Experimental results

When YbI2 (P-3m1, powder) is measured, the unit cell is a = 4.5 Å, c = 6.97 Å.
Researchers measured NaMnFeF6 (P321, powder, 2 K) and found that its unit cell is a = 9.02 Å, c = 4.96 Å.
When C10H9NO4 (P-1, 293 K) is measured, the unit cell is 9.7 Å³ per atom.
Researchers measured Cs5Mo21Se23 (P63/m) and found that its unit cell is a = 9.65 Å, c = 29.94 Å, 24.6 Å³ per atom.
Researchers measured Gd5Si2Ge2 (P21/c, monoclinic, c, setting, 300 K) and found that its unit cell is c = 7.79 Å.
Researchers measured Na3NpO4 (Fmmm, powder, 295 K) and found that its unit cell is b = 9.63 Å.
When Sn4H26Br12O15 (P-1, 120 K) is measured, the unit cell is 15.0 Å³ per atom.
Researchers measured NiI2 (R-3m, rhombohedral R-3m layered, hexagonal setting, 300 K) and found that its unit cell is a = 3.92 Å, c = 19.81 Å.
When Ga2TeSe2 (I41md) is measured, the unit cell is a = 7.26 Å, c = 10.72 Å, 28.3 Å³ per atom.
Researchers measured Pr2Be2GeO7 (P-421m) and found that its unit cell is a = 7.61 Å, c = 4.92 Å, 11.9 Å³ per atom.
When H6C5O4 (P-1, 110 K) is measured, the unit cell is 9.7 Å³ per atom.
When Li2Pb9P12O40 (P-1, 296 K) is measured, the unit cell is a = 7.42 Å, b = 7.75 Å, c = 15.57 Å.
When V0.6Ti0.4O2 (P42/mnm) is measured, the unit cell is a = 4.56 Å.
When MnAg4Sb2S6 (P21/c, 100 K) is measured, the unit cell is 21.3 Å³ per atom.
Researchers measured Hg3SO6 (P31) and found that its unit cell is a = 7.05 Å, c = 10.02 Å, 14.4 Å³ per atom.
When CuBi0.98Pb0.02TeO (P4/nmm) is measured, the unit cell is a = 4.04 Å, c = 9.55 Å.